Tantalum disilicide (TaSi₂) has a band gap of 0 eV. It is a metal. What is the band gap of KTaO₃ (perovskite)? It is 3.57 eV. The band gap of CsNdTa₂O₇ is around 4.4 eV. For RbTaN₂, Eg = 2.5 eV.